Reported measurements

Nb3Sn (Pm-3n): Superconducting transition temperature of Nb3Sn with 15% of the Sn replaced by Pb (Nb3Sn0.85Pb0.15); the maximum of the series from 0 to 30% Pb, up from 18.0 K without Pb by measurement -> value 18.16 K
CrO2 (P42/mnm, powder): Antiferromagnetic Néel temperature with V replacing 50% of the Cr (undoped CrO2 is ferromagnetic below 396 K) by measurement -> value 14 K
Tl(FeSe)2 (I4/mmm): Approximate magnetic ordering temperature (partly ferromagnetic order, easy axis c) of TlCu1.55Fe0.45Se2, where Cu replaces 77.5% of the Fe by measurement -> value 70 K
CrCuSe2 (R3m): Curie-Weiss temperature with all Se replaced by S, CuCrS2 (negative means net antiferromagnetic exchange); it falls steadily with S content from +15 K in CuCrSe2 by measurement -> value -122 K
MnSi (P213): Helimagnetic ordering temperature of Si-rich MnSi grown from a Mn(1+x)Si feed with nominal x = -0.01, where Si-on-Mn antisites (inferred) and Mn vacancies (above 2e-3, by positrons) dominate; the near-stoichiometric x = 0.01 crystal orders at 28.9 K by measurement -> value 29.2 K
FePt (P4/mmm, film, 50 nm): Ferromagnetic Curie temperature of L1_0 Fe27Cu28Pt45 (28 at.% Cu, replacing Fe); it falls almost linearly with Cu content from 695 K in Cu-free Fe55Pt45 by measurement -> value 327 K
Al(FeB)2 (Cmmm): Ferromagnetic ordering (Curie) temperature of Fe2AlB2 with Al-on-Fe antisites: the Al-rich end of a crystal whose Fe:Al ratio runs from 1.94 to 2.06 (stoichiometric is 2; about 0.5-1% of Fe sites). It falls monotonically as Fe:Al falls, from 315 K at the Fe-rich end to this value by measurement -> value 280 K
Co4N (Pm-3m, film): Ferromagnetic Curie temperature of antiperovskite Co3PdN (Co4N with one quarter of the Co replaced by Pd) by measurement -> value 560 K
FeRh (Pm-3m, film, 5.2 nm, (001) face): Temperature of the first-order transition between the ferromagnetic (above) and antiferromagnetic (below) phases in a 5.2 nm uncapped (001) FeRh film on MgO, on cooling in 0.1 T (bulk is about 370 K) by measurement -> value 281 K
Cr2CoO4 (Fd-3m, powder): Ferrimagnetic ordering (Curie) temperature of undoped CoCr2O4, the x = 0 reference of the series Co1-xMnxCr2O4 by measurement -> value 97.9 K
BaPbO3 (Imma, powder): Octahedral-tilt ordering temperature of Ba0.8Sr0.2PbO3 (20% of Ba replaced by Sr), at which the room-temperature tilted phase (monoclinic pseudocubic cell) turns tetragonal on heating; Sr raises it from 598 K in pure BaPbO3 by measurement -> value 693 K
NaCoO2 (R-3m): Magnetic ordering temperature of three-layer alpha-Na0.9CoO2 (NaCoO2 with 10% of its Na sites vacant), from a paramagnet to an incommensurate spin-density wave with moments along c; about half of the volume is ordered at 1.8 K by measurement -> value 19 K
Fe2N (P-31m, powder): Ferromagnetic Curie temperature of epsilon-Fe2(N0.706C0.294)0.92, with carbon in place of 29.4% of the nitrogen; higher than the 222 K of carbon-free epsilon-Fe2N0.91 with nearly the same interstitial content by measurement -> value 340 K
GdSb (Fm-3m, film, 10 nm, (001) face): Néel temperature (antiferromagnetic order) of a 10 nm thick, lattice-matched, AlOx-capped GdSb (001) film; it is slightly higher than in a 4 nm film by measurement -> value 25.02 K
CuGeO3 (Pmma): Neel temperature (long-range antiferromagnetic order on the undimerized lattice) of CuGeO3 with 2.8% of the Cu replaced by Mg by measurement -> value 3.9 K
MnNi (Pm-3m, polycrystal): Martensite start temperature, at which the cubic phase begins to turn into monoclinic 14M martensite on cooling, in Ni50Mn40In10 (about 20% of the Mn of NiMn replaced by In); down from 760 K at 5 at.% In by measurement -> value 546 K
MnAs (Pnma, film): Lowest temperature at which paramagnetic orthorhombic (Pnma) MnAs appears out of the ferromagnetic hexagonal phase (onset of the first-order loss of ferromagnetic order) in a film clamped in the Pnma (001) plane by GaAs(001). The epitaxial strain is unequal along the two in-plane axes. Unstrained bulk transforms at 313 K; in the film the two phases coexist up to 315 K by measurement -> value 273 K
CrSBr (Pmmn, film, 1 layer): Curie temperature (ferromagnetic order) of a one-layer (001) sheet of CrSBr, uncertainty 1.8 K; the bulk orders antiferromagnetically at 132 K by measurement -> value 145.8 K
VSe2 (P-3m1, film, 1 layer): Upper limit on any magnetic ordering temperature of monolayer 1T-VSe2: no long-range order was found down to this temperature in fields up to 7 T, only signs of frustrated short-range antiferromagnetic correlations by measurement -> value 2 K
BaTiO3 (R3m, nanostructure): Ferroelectric Curie temperature (diffuse rhombohedral to cubic transition) of nanograined BaTiO3 with 10% of Ti replaced by Hf; lowered from 385 K in the undoped ceramic, partly by the 69 nm grain size by measurement -> value 340 K
AgCrS2 (R3m, powder): Curie-Weiss temperature of the paramagnetic susceptibility (not an ordering temperature); the negative sign means the net Cr-Cr exchange is antiferromagnetic by measurement -> value -55 K
NbRu (Pm-3m, polycrystal): Peak temperature of the forward martensitic transformation of NbRu from cubic CsCl type to tetragonal P4/mmm, on cooling at 1 K/min; a transition temperature, not an enthalpy by measurement -> value 1158 K
MnB (Pnma, polycrystal): Ferromagnetic Curie temperature of undoped MnB, the x = 0 end of Mn1-xFexB by measurement -> value 567 K
Sr2Cr3(AsO)2 (I4/mmm, powder): Néel temperature of the Cr in the Cr2As2 layers, below which they have C-type antiferromagnetic order (checkerboard within a layer, parallel between layers) by measurement -> value 590.3 K
Ba(MnAs)2 (I4/mmm, powder): Néel temperature, at which the ordered Mn moment of the G-type antiferromagnetic state (nearest Mn neighbours antiparallel within and between planes) vanishes by measurement -> value 625 K
NbB2 (P6/mmm, polycrystal): Superconducting transition temperature (resistive onset) of rapidly cast NbB2 with 75% of the Nb replaced by Mo by measurement -> value 10.67 K
Ca(FeAs)2 (I4/mmm): Tetragonal-orthorhombic structural transition temperature, on warming, of undoped CaFe2As2 (x = 0 reference of the CaFe2-xNixAs2 series) by measurement -> value 172 K
Fe (Im-3m): Ferromagnetic Curie temperature of disordered bcc (A2) iron with 20 at.% Al; it falls as Al is added by measurement -> value 937 K
Na2IrO3 (C2/m, polycrystal): Magnetic ordering temperature from susceptibility with 20% of the Ir replaced by Ru, down from 14.7 K undoped; the authors call the order antiferromagnetic, later work finds spin-glass freezing by measurement -> value 6 K
CrCuSe2 (R3m, polycrystal): Curie-Weiss temperature with all Se replaced by S, CuCrS2 (negative means net antiferromagnetic exchange), against +5 K in CuCrSe2 by measurement -> value -110 K
GeTe (R3m, polycrystal): Ferroelectric (polar rhombohedral to cubic) transition temperature of GeTe with In on 3.3% of the Ge sites, added as In2Te3 so that one cation vacancy accompanies every two In; lowered from 683 K in undoped GeTe by measurement -> value 553 K
Fe2B (I4/mcm): Ferromagnetic Curie temperature of Fe2B with 35% of the Fe replaced by Co, (Fe0.65Co0.35)2B, down from 966 K at 20% Co by measurement -> value 930 K